## NaAlSi2O6 (C2/c, 83 K)
Measured results
unit cell: 10.0 Å³ per atom

## Ho2Zn17 (R-3m)
Measured results
unit cell: a = 8.96 Å, c = 13.13 Å, 16.0 Å³ per atom

## C10H9NO4 (P-1, 291 K)
Measured results
unit cell: 9.5 Å³ per atom

## CsSbF6 (R-3)
Measured results
unit cell: a = 7.9 Å, c = 8.26 Å

## C7H4NiO2S7 (C2/c)
Measured results
unit cell: 15.4 Å³ per atom

## Ce0.5Nd0.5B6 (Pm-3m, 4.9 K)
Measured results
unit cell: a = 4.14 Å

## CrSi2 (P6222)
Measured results
unit cell: a = 4.42 Å, c = 6.35 Å, 11.9 Å³ per atom

## CrI3 (C2/m, powder, 295 K)
Measured results
unit cell: a = 6.87 Å, b = 11.86 Å, c = 7 Å

## CrFeCoO4 (Fd-3m)
Measured results
unit cell: a = 8.36 Å

## NdCoGe3 (I4mm, powder, BaNiSn3-type tetragonal, 1.8 K)
Measured results
unit cell: a = 4.26 Å, c = 9.75 Å

## GdAl3Pd2 (P6/mmm)
Measured results
unit cell: a = 5.39 Å, c = 4.19 Å, 17.6 Å³ per atom

## Pd2.036Au1.260Sn0.704 (Pm-3m)
Measured results
unit cell: a = 4.01 Å

## Y3Ni10Co3B2 (P6/mmm, 1.8 K)
Measured results
unit cell: a = 4.96 Å, c = 10.91 Å

## Mn2SiSSe3 (Pnma, olivine, orthorhombic, 300 K)
Measured results
unit cell: a = 13.15 Å, b = 7.69 Å, c = 6.16 Å

## TlIn5S7 (P21/m)
Measured results
unit cell: 23.1 Å³ per atom

## Nb3Pt0.9Rh0.1 (Pm-3n)
Measured results
unit cell: a = 5.15 Å

## PbBi1.2Sb0.8Te4 (R-3m)
Measured results
unit cell: a = 4.4 Å, c = 41.7 Å

## CuC2N4H8Cl2 (C2/c, 298 K)
Measured results
unit cell: 11.7 Å³ per atom

## C16H24B2P2 (P-1, 99 K)
Measured results
unit cell: a = 6.76 Å, b = 7.62 Å, c = 9.07 Å

## NaCa2Si3HO9 (P-1)
Measured results
unit cell: 12.0 Å³ per atom

## Li0.97Ni0.42Mn1.61O4 (Fd-3m)
Measured results
unit cell: a = 8.16 Å

## Co0.8Fe0.2Ge (P213, film)
Measured results
unit cell: a = 4.64 Å

## Li3VO4 (Pmn21, powder)
Measured results
unit cell: a = 6.34 Å, b = 5.46 Å, c = 4.96 Å

## MnCuH20C6O16 (P-1, 293 K)
Measured results
unit cell: 8.8 Å³ per atom